composition, source, unit cell
Zr5Co4Ni (Pm-3m), lab-measured, a = 3.198 Å
"BaCu2S2 (Pna21, 293 K)", lab-measured, "a = 9.246 Å, b = 10.352 Å, c = 4.039 Å, 19.33 Å³ per atom"
Mg5TaB3O12 (Pnma), lab-measured, "a = 9.37 Å, b = 9.441 Å, c = 9.33 Å, 9.83 Å³ per atom"
"KLuH8C4O12 (I41/a, 293 K)", lab-measured, "a = 11.334 Å, c = 8.912 Å, 11.01 Å³ per atom"
"Pb5Bi6Se14 (P21/m, monoclinic m=1 homologue, 293 K)", lab-measured, "a = 21.473 Å, b = 4.191 Å, c = 15.984 Å"
NdNi2P2 (I4/mmm), lab-measured, "a = 3.942 Å, c = 9.461 Å"
"La4CdNi (F-43m, powder)", lab-measured, a = 14.274 Å
BaMg2Si2 (I4/mmm), lab-measured, "a = 4.65 Å, c = 11.09 Å, 23.98 Å³ per atom"
"Nd3FeGaSe7 (P63, powder)", lab-measured, c = 6.406 Å
"NdOs4Sb12 (Im-3, filled skutterudite, LaFe4P12-type, 296 K)", lab-measured, a = 9.307 Å
Bi2Pt (Pa-3), lab-measured, "a = 6.701 Å, 25.08 Å³ per atom"
"BaLi2(CdGe)2 (R-3m, 200 K)", lab-measured, "a = 4.593 Å, c = 26.119 Å"
Na3LiWO5 (P-1), lab-measured, "b = 6.025 Å, c = 5.638 Å"
KHfCuF7 (Cmcm), lab-measured, "a = 8.289 Å, b = 12.774 Å, c = 10.1 Å, 13.37 Å³ per atom"
"CaMgAsO4F (C2/c, powder)", lab-measured, "a = 6.691 Å, b = 8.958 Å, c = 7.577 Å"
"SiP2H18C6O2F4 (P21/c, 120 K)", lab-measured, 9.30 Å³ per atom
"LiFeAs (P4/nmm, 100 K)", lab-measured, "a = 3.768 Å, c = 6.315 Å, 14.94 Å³ per atom"
"Ba3FeRu2O9 (P63/mmc, powder, 6H hexagonal perovskite, 300 K)", lab-measured, "a = 5.731 Å, c = 14.077 Å"
"H12C5NClO (P21/c, 100 K)", lab-measured, 8.64 Å³ per atom
"C12H20FeN6O6S2 (P-1, 130 K)", lab-measured, 10.78 Å³ per atom
Pr12C6I17 (C2/c), lab-measured, 33.56 Å³ per atom
"LaMnAsO (P4/nmm, powder, ZrCuSiAs type tetragonal, 300 K)", lab-measured, "a = 4.12 Å, c = 9.046 Å"
"C12H10Cl2HgN2O4 (P-1, 298 K)", lab-measured, 11.63 Å³ per atom
"La1.9Ba0.1CuO4 (Cmce, 91 K)", lab-measured, a = 5.344 Å